PbCO3 is a wide-gap material. Its bandgap is around 4.4 eV. Another example is CsSc(SeO3)2, with a bandgap of around 5.2 eV. The conduction band of Ca2SnO4 lies 5.05 eV above its valence band. For Ca4Al2O6Fe2As2, the bandgap is zero. The bandgap of CuTa2O6 is 2.4 eV. For Al2O3 (sapphire), E_g = 9.0 eV.